Laboratory data

| compound | unit cell, measured |
|---|---|
| Eu2VFeO6 (Pnma) | a = 5.61 Å, b = 7.67 Å, c = 5.37 Å |
| MoSSe (P63/mmc) | a = 3.22 Å |